Laboratory data

formula & method & value [1e-6 1/K] \\
\hline
TiO2 (I41/amd, powder, in the basal plane, 300 K): Linear thermal expansion coefficient along the a axis at room temperature (27 degC), in static air, after the change from anatase to rutile: rutile's own value, against 4.55063e-6 1/K for anatase in the same study (positive is expansion on heating) & experiment & 6.8124 \\
SiC (P63mc, 1273 K): Linear thermal expansion coefficient of SiC in the zinc-blende (cubic 3C) structure at 1000 °C (the coefficient itself, not a difference from hexagonal SiC) & experiment & 5.1 \\
ZnSe (P63mc, film, 295 K): Linear thermal expansion coefficient at room temperature of ZnSe in the cubic zinc-blende structure, from the strain-free lattice constant of an epilayer (that phase's own value, not a difference from wurtzite; positive means expansion on heating) & experiment & 7.8 \\